Table 5. Band gap of some solids
Material	E_g (eV)
Pr₂Ru₂O₇	0.25
Sr₃Sc₂Cu₂Se₂O₅	2.9
Ca₃V₂O₈	3.55
ZnCd₃O₄	2.8